Table 3. Band gap of some solids
Material	$E_g$ (eV)
KTa0.5Nb0.5O3	3.6
Sr₂CdTeO₆	3.8
CrOCl	2.8
Sr₂CoGe₂S₆O	2.77
EuO	1.12
Mn₂O₃	0.45